Some typical values of the energy gap are 1.66 eV for HfS1.36Se0.64, 2.34 eV for KYbSiS₄, 2.08 eV for cerium fluorosulfide, 1.5 eV for NaHfCuS₃, 2.29 eV for Na₂Ga₂SnS₆, 1.63 eV for Cs₂Hg₆S₇, 0.35 eV for potassium iron disulfide (KFeS₂), 0.64 eV for hexaindium heptasulfide (In₆S₇), 0 eV for CoNi₂S₄ and 1.51 eV for K₂Hg₆S₇.